Reported measurements

- Eu2O3 (Ia-3): magnetic order (experimental) none